The band gap is 1.4 eV for mercury thiochromite, 1.28 eV for Ba₃Zr₂S₇, 3.9 eV for K₂ZnS₂ and 1.4 eV for MoWS₄.